Rb4CuSb2Cl12 is a semiconductor whose band gap is 0.9 eV.

How wide is the band gap in Sr2ZnCu2(SeO)2? It's approximately 2.16 eV.

For UAuCu4, the band gap is zero.

The band gap in CsCuZrS3 amounts to 1.42 eV.

Ba3Fe2O5Cu2S2 is a semiconductor with a band gap of about 1.03 eV.

Cu2Tl2SnS4 possesses a band gap of 1.4 eV.

The band gap in Cu2CdGeS4 amounts to 2.05 eV.

What is the band gap of CuNi(CN)4? It is approximately 2.7 eV.

LaCu2Si2 is metallic, so its band gap is 0 eV.

Consider Cu6Ge6O24H12, which has a band gap of 3.76 eV.